The gap is 0.75 eV for Se0.5Te0.5, 1.79 eV for GaSe0.7Te0.3, 1.95 eV for BaGa2SnSe6, 1.26 eV for Tl2SnHgSe4, 3.65 eV for Li5AlSe4 and 1.78 eV for Cu1.95Zn1.00Ge0.37Si0.64Se4.